Cu2SiS3 is a semiconductor whose band gap is about 2.56 eV.

AgHgPS4 has a wider band gap (2.63 eV) than Ag3SI (β) (1.11 eV).

HgSb4S8 is a semiconductor. Its band gap is 1.68 eV.

For EuZrS3, the band gap is approximately 1.09 eV.

For lanthanum sulfide (La2S3), the band gap is about 2.8 eV.